What is the band gap of zirconium monogermanide (ZrGe)? It has none, as it is a metal. Nb₅Ge₃ is a metal ($E_g$ = 0 eV). With a band gap of 0.9 eV, germanium monophosphide is a semiconductor. What is the band gap of Ru₂Ge₃ (high-temperature)? It is 0.34 eV.